The accepted value for the band gap of HoNiSb is 0.15 eV. NiTi has a band gap of 0 eV. It is a metal. Ni₄Mo has no band gap: it is a metal. The band gap of YbNi₂Ge₂ is 0 eV, as it is metallic. BiNi has no band gap: it is a metal. The band gap of Sr₂NiWO₆ is 3.17 eV.